The conduction band of SmHfO2N lies approximately 2.85 eV above its valence band.

Going from C4H4N6O5 to GdBrH2, the gap rises from 2.45 eV to 2.66 eV.

Lutetium dihydride (LuH2) is a metallic conductor, and has no gap.